The valence and conduction bands of CuPS3 are separated by 2.2 eV. The conduction band of BPS4 lies about 3.3 eV above its valence band. Consider PdPAs, which has a band gap of around 0.45 eV. With a band gap of 1.5 eV, BaFe2(PO4)2 is a semiconductor. Fe2P has a band gap of 0 eV. It is a metal. Another example is RuPAs, with a band gap of 0.8 eV. NiPSe3 has a band gap of 1.2 eV. What is the band gap of LaFe4P12? It has none, as it is a metal. The accepted value for the band gap of ScV0.1P0.9O4 is 4.24 eV. Take the band gap of LaPO4 to be 8.7 eV.